The valence and conduction bands of SnP2S6 are separated by about 2.3 eV. Consider Na3Sn2ClF6, which has a band gap of about 3.88 eV. With a band gap of 1.9 eV, SnS1.6Se0.4 is a semiconductor. Another example is Sn(IO3)4, with a band gap of about 3.96 eV. It takes about 0.79 eV to lift an electron across the band gap of Ba3Sn0.87Bi2.13Se8. The band gap of Sn3Se5S is 1.41 eV.